MoVC has no band gap: it is a metal. Niobium tin carbide has a band gap of 0 eV. It is a metal. Naphthalene is characterized by a band gap of 5.0 eV. How wide is the band gap in cesium bismuth bromide (Cs3Bi2Br9)? It's approximately 2.54 eV. With a band gap of 2.13 eV, Cs3Bi2Br4.44I4.56 is a semiconductor. The conduction band of Bi4Br3IO4 lies about 2.02 eV above its valence band.